Band gap
- Cs2SnGeBr6: 1.9 eV
- La3AsS5Br2: 2.83 eV
- CsPbBr0.3Cl2.7: 2.86 eV
- GdBrH2: 2.66 eV
- CsSnBr2.01Cl0.99: 2.1 eV
- CsSnBr2Cl: 2.1 eV